Consider BaZr0.9999Bi0.0001O3, which has a band gap of 4.9 eV. What is the band gap of Bi4Ge3O12? It is about 4.1 eV.